CeErS3
Band gap: 1.3 eV

cerium diantimonide (CeSb2)
Band gap: 0 eV